| Compound | Bandgap (eV) |
|---|---|
| NbRe | 0 |
| niobium diselenide (NbSe2) | 0 |
| Nb3P | 0 |
| Nb2Be17 | 0 |
| Nb2Pt | 0 |
| chromium orthoniobate | 2.39 |
| Ba0.5Sr0.5Nb2O6 | 3.4 |
| CsCa2Nb3O10 | 3.65 |
| niobium stannide (Nb3Sn) | 0 |
| Nb21S8 | 0 |